Band gap
- Cu2CdGeS3.2Se0.8: 1.88 eV
- Ag2SrGeS4: 1.73 eV
- uranium digermanide: 0 eV
- Sr0.25Pb1.75GeSe4: 1.45 eV